Table 3. Forbidden gap of some solids
Material	$E_g$ (eV)
Al2Mg3	0
AgMg	0
Sr2MgWO6	3.6
Mg2Si	0.78